Table 1. Bandgap of some solids
Material	E_g (eV)
HoB6	0
HoNbO4	4.93
Ho	0
HoNi0.92Sb	0.15